Band gap
- La₃Ir₃O₁₁: 0.06 eV
- CeIrSn: 0 eV
- Nb0.6Ir0.4: 0 eV
- Ge₂Ir₂La: 0 eV
- iridium ditelluride (IrTe₂): 0 eV
- B₂Ir₃Th: 0 eV
- ErIr₄B₄: 0 eV
- SrIrO₃: 0 eV
- IrSiY: 0 eV
- Ir₃Lu: 0 eV